For In0.8Ga1.2HgSe4, $E_g$ = 1.89 eV. Take the energy gap of PdSe₂ to be around 0.4 eV. What is the energy gap of Cd₄GeSe₆? It is 1.77 eV. The valence and conduction bands of ZrSe₂ are separated by 1.2 eV. The energy gap of C₄H₁₉Cs₁₉Hg₇N₄Se₁₉ is approximately 2.1 eV. How wide is the energy gap in InSe? It's approximately 1.25 eV.